What is the band gap of Cr5B3? It has none, as it is a metal. Take the band gap of CrSbSe3 to be approximately 0.7 eV. What is the band gap of Cr2AlC? It has none, as it is a metal. What is the band gap of Bi2FeCrO6? It is 1.5 eV. The band gap of CoSn3 is 0 eV, as it is metallic. Co9S8 has a band gap of 0 eV. It is a metal. CoLu3 has no band gap: it is a metal. CoTeO4 has a 2.42 eV band gap. Consider Co2Ge3Te3, which has a band gap of 0.77 eV. CoC2(SN)2 exhibits a band gap of around 3.2 eV.